For Ga0.5In0.5As, the band gap is about 0.72 eV.

SrNi2As2 has a band gap of 0 eV. It is a metal.

The band gap in Ar amounts to 14.2 eV.

What is the band gap of Am? It has none, as it is a metal.

CdAl2S4 is a wide-gap material. Its band gap is approximately 4.2 eV.

Ca3Al2Ge3O12 possesses a band gap of around 6.0 eV.

Ti3AlC2 is a metal, with no band gap.

Al0.28In1.72Se3 is a semiconductor whose band gap is approximately 2.0 eV.

The valence and conduction bands of AlPO4 are separated by about 8.1 eV.

It takes 7.08 eV to lift an electron across the band gap of GdAl3(BO3)4.